Band gap
- Al0.66In1.34Se3: 2.2 eV
- Li3AlP2: 2.75 eV
- V5Al8: 0 eV
- Al0.2Ga1.8O3: 4.79 eV
- AlBMo: 0 eV
- manganese aluminum germanide: 0 eV
- aluminium trifluoride (AlF3): 11.0 eV
- CuAlBrCl3: 4.39 eV
- PrTi2Al20: 0 eV
- MgAl: 0 eV